The band gap is 2.5 eV for cobalt(II) chromite (CoCr2O4) and 0.5 eV for silver chromium diselenide (AgCrSe2).